BaRuO3 (P63/mmc, 6-layer polytype, polycrystal, 2 K): Unsaturated magnetisation at 2 K in a 50 kOe field, per Ba3FeRu2O9 formula unit (about one Fe atom), of spin-glass-like 6H BaRuO3 with 35% of the Ru replaced by Fe | measured | value 0.51 muB per Ba3FeRu2O9